The band gap in magnesium metagermanate (MgGeO3) amounts to 5.68 eV. Take the band gap of dilead molybdate to be approximately 4.25 eV.